When SmMnO3 (Pnma, at room temperature, by x-ray diffraction under pressure, on a powder) is measured, the pressure derivative of the bulk modulus is 4.6.
When EuCoGe3 (I4mm, at room temperature, by x-ray diffraction under pressure, on a powder) is measured, the pressure derivative of the bulk modulus is 5.6.